compound	thermal conductivity (measured) [W/(m K)]
Ba0.995Ca2.985Na0.02Mg8Bi7.92 (P-3m1, subtracted, 300 K)	1.3
CrAgSe2 (R3m, polycrystal, 295 K)	0.55
KP(HO2)2 (I-42d, along c, 295 K)	1.32
C4H11NO2 (P21/c, polycrystal, 295 K)	0.52
Ge (Fd-3m, 300 K)	60
NdPO4 (P21/c, polycrystal, 323 K)	4.4
TiCoSb (F-43m, polycrystal, 295 K)	19
YbMg2Sb2 (P-3m1, polycrystal, 95% dense, subtracted, 295 K)	2.7
Li2ZrTeO6 (R3, along c, 295 K)	4.86
Cd0.17Zn0.83Se (F-43m, 295 K)	3.946
CuSbSe2 (Pnma, polycrystal, 295 K)	2
CuI (F-43m, 295 K)	1.68
MgTi(NiSb)2 (F-43m, subtracted, 300 K)	2.6
SnPS3 (Pc, along b, 300 K)	0.44
CsBr (Pm-3m, 300 K)	0.94
Ge2TeSe (R3m, subtracted, 300 K)	1
Gd3Al5O12 (Ia-3d, 300 K)	9.8
CdSiP2 (I-42d, 295 K)	13.6
VCu3Se4 (P-43m, polycrystal, 99% dense, subtracted, 323 K)	7.07
KGd(WO4)2 (C2/c, along b, 300 K)	2.6
Pb0.8Sn0.2Te0.5Se0.5 (Fm-3m, subtracted, 295 K)	0.64
PbS0.6Se0.4 (Fm-3m, subtracted, 295 K)	1.13
CsPbBr3 (Pnma, 295 K)	0.44
AgTlI2 (I4/mcm, polycrystal, 300 K)	0.248